Reported measurements

[experimental] La3Cd2As6 (C2/m, monoclinic Cd-vacancy-ordered superstructure, 293 K): unit cell = a = 21.732 Å, b = 4.093 Å, c = 12.323 Å
[experimental] H8C5O3 (P21/c, 100 K): unit cell = 8.94 Å³ per atom
[experimental] LiGdO2 (Pnma): unit cell = a = 11.34 Å, b = 3.448 Å, c = 5.326 Å
[experimental] Lu3Ge3Ir2 (Cmcm): unit cell = a = 4.265 Å, b = 10.191 Å, c = 13.989 Å, 19.00 Å³ per atom
[experimental] MgH2O2 (C2/m, 298 K): unit cell = 8.20 Å³ per atom
[experimental] AgCN2H3 (Pbcm, 150 K): unit cell = a = 3.903 Å, b = 15.727 Å, c = 5.324 Å, 11.67 Å³ per atom
[experimental] SrF2 (Fm-3m, fluorite): unit cell = a = 5.79 Å
[experimental] Sr0.98Co0.02TiO3 (Pm-3m, doped, cubic perovskite, 300 K): unit cell = a = 3.899 Å